What is the gap of V3Sb2? It has none, as it is a metal. V3Ni is a metal (E_g = 0 eV). Lu0.5Er0.5VO4 has a wider gap (3.68 eV) than V2O5 (2.24 eV). It takes about 2.13 eV to lift an electron across the gap of BaV2SeO8. Take the gap of LiMgP0.83V0.17O4 to be 3.9 eV. Consider Na2CaV4O12, which has a gap of around 2.92 eV. What is the gap of VC? It has none, as it is a metal. The gap of V3Re7 is 0 eV, as it is metallic. For V3Si, the gap is zero.